Measured properties

| formula | thermal conductivity [W/(m K)], lab-measured |
|---|---|
| Al2O3 (R-3c, along c, 295 K) | 39 |
| Gd3Ga5O12 (Ia-3d, 295 K) | 7.4 |
| BaTiS3 (P63/mmc, in the basal plane, 295 K) | 0.39 |
| MgCuP (Pnma, polycrystal, subtracted, 340 K) | 2.5 |
| Y2O3 (Ia-3, 295 K) | 14 |
| Yb3Al5O12 (Ia-3d, 300 K) | 7 |
| NdPO4 (P21/c, polycrystal, 323 K) | 4.4 |
| Bi2S3 (Pnma, polycrystal, along b, 295 K) | 1.3 |
| SnSe (Pnma, polycrystal, 95% dense, subtracted, 300 K) | 0.74 |
| Pb0.6Sn0.4Te0.3Se0.7 (Fm-3m, subtracted, 295 K) | 0.52 |
| CuInTe2 (I-42d, polycrystal, subtracted, 295 K) | 5.6 |
| HfCoSb (F-43m, polycrystal, 300 K) | 12 |
| PbSe (Fm-3m, polycrystal, subtracted, 295 K) | 1.4 |
| PH6NO4 (I-42d, along c, 303 K) | 0.52 |
| Sc2O3 (Ia-3, 295 K) | 16 |
| NaY0.99Er0.01W2O8 (I-4, along c, 295 K) | 1.6 |